PbS0.5Se0.5
Bandgap: 0.33 eV

OsS₂
Bandgap: 2.0 eV

Cu2GeS2.4Se0.6
Bandgap: 1.57 eV

SnBi₂S₄
Bandgap: 0.54 eV